Table 1. Band gap of some solids
Material	$E_g$ (eV)
tantalum triselenide	0
Gd2SeO2	3.6